| Compound | Eg (eV) |
|---|---|
| Mg0.457Mn0.543SiN2 | 3.6 |
| Cu₂SiS₃ | 2.56 |
| Er₂Fe₃Si₅ | 0 |
| NbRuSi | 0 |
| U₂Co₃Si₅ | 0 |
| YAl₂Si₂ | 0 |
| SiC (α) | 3.0 |
| zirconium silicate (ZrSiO₄) | 6.5 |
| Ce₃Cl(SiS₄)₂ | 2.77 |
| dicalcium magnesium disilicate (Ca₂MgSi₂O₇) | 7.0 |